{"formula": "Cu2O (Pn-3m, film, 230 nm, UV-vis absorption)", "source": "experimental", "optical gap [eV]": 2.0}
{"formula": "BaAl2O4 (P63, roughly, at 10 K, by ultraviolet excitation spectroscopy, on a powder)", "source": "experimental", "optical gap [eV]": 6.5}